URh2Ge2 has a band gap of 0 eV. It is a metal.

Another example is rhodium diselenide (RhSe2), with a band gap of 0.6 eV.

For CeRhSi2, the band gap is zero.

The band gap of La2Rh3Ge5 is 0 eV, as it is metallic.